LiGaSiS4
Gap: 4.11 eV

Ba2FeBiS5
Gap: 1.28 eV

Zn0.07Cd0.93S
Gap: 2.5 eV

ScTlS2
Gap: 1.51 eV